For terbium orthotantalate, the band gap is approximately 4.0 eV. For TaReSi, the band gap is zero. For lithium metatantalate, the band gap is approximately 4.7 eV. VTa3S6 has a band gap of 0 eV. It is a metal. The band gap of Ta3Al is 0 eV, as it is metallic. NiTa3S6 is a metal, with no band gap. Trilithium tantalate (Li3TaO4) possesses a band gap of about 4.65 eV. TaFeSb is known to have a band gap of 0.53 eV. Tantalum phosphide (TaP) is a metal ($E_g$ = 0 eV). The band gap in K3Ta2AsS11 amounts to 2.21 eV.